| compound | ionisation energy [eV], experimental |
|---|---|
| Sb2Se3 (Pnma, surface, (100) face, orthorhombic, Pbnm setting) | 5.13 |
| NiPS3 (C2/m) | 6.2 |
| Cs2AgBiBr6 (Fm-3m, film, cubic double perovskite) | 5.75 |
| SnSe (Pnma, surface, (100) face, orthorhombic (GeS-type, Pnma)) | 4.92 |
| Cs2SnI6 (Fm-3m, film) | 6.4 |
| CeO2 (Fm-3m, film, (111) face) | 7.55 |
| NiO (Fm-3m, film) | 5.4 |
| GaAs (F-43m, (110) face) | 5.47 |
| Cu2SnS3 (Cc, powder) | 5.18 |
| Sn3N4 (Fd-3m, film) | 5.9 |
| Te2Mo (P63/mmc, film, 5.6 nm) | 5.02 |
| C22H12S2 (P21, film, 295 K) | 5.18 |
| Ca(ZnP)2 (P-3m1, powder) | 5 |
| CsI (Pm-3m, film) | 6.3 |
| Se (P3121, film) | 5.84 |
| CdTe (F-43m, (110) face) | 5.78 |
| CsSnI3 (Pnma, film) | 5.74 |
| CH3NH3SnBr3 (Pm-3m, film) | 5.67 |
| CH6NSnCl3 (Pc, film) | 6.85 |